Experimental results

Experiments find that CeSiGe (I41/amd, polycrystal) has a unit cell of a = 4.24 Å, c = 13.9 Å.
Experiment gives Tb3Ni2In4 (P-6, powder) a unit cell of a = 7.7 Å, c = 3.77 Å.